LaFS0.51Se0.49
Forbidden gap: 2.35 eV

BaSrInO3F
Forbidden gap: 4.08 eV

Cs2AgF4
Forbidden gap: 2.2 eV

KF
Forbidden gap: 10.8 eV

PbSnF4
Forbidden gap: 3.5 eV

Tm2Fe3Si5
Forbidden gap: 0 eV